Band-gap energy
- calcium pyrophosphate: 8.3 eV
- Rb6(PS5)(P2S10): 2.3 eV
- Ti2Te2P: 0 eV
- rhodium diphosphide (RhP2): 1.0 eV
- Eu3InP3: 0.5 eV
- Li3GaP2: 2.18 eV
- Co(SiP)3: 1.46 eV
- TlErP2Se6: 2.13 eV
- In3As1.989P1.011: 0.7 eV
- trinickel phosphide (Ni3P): 0 eV